vanadium(III) oxide chloride
Band gap: 2.0 eV

OsV3
Band gap: 0 eV

rubidium metavanadate
Band gap: 3.1 eV

Lu0.5Tm0.5VO4
Band gap: 3.66 eV

V2PbO6
Band gap: 2.6 eV

YVSe2O8
Band gap: 2.7 eV

CaV2O4
Band gap: 0.07 eV

vanadium tetrasulphide
Band gap: 1.0 eV

GeV4S8 (F-43m)
Band gap: 0.3 eV

IrV2
Band gap: 0 eV